Laboratory data

Mn2Sb (P4/nmm, film, 10 K): Out-of-plane saturation magnetization at 10 K rises about 10-fold as c-axis-oriented epitaxial Mn2Sb films on SrTiO3(001) are thinned from 64 nm to 8 nm (ratio of thin to thick; above 1 means a larger moment when thinner). The authors attribute it to interfacial strain; a 24 nm film has a canted antiferromagnetic ground state, unlike the ferrimagnetic bulk by measurement -> value 10 times (ratio, 8 nm film to 64 nm film)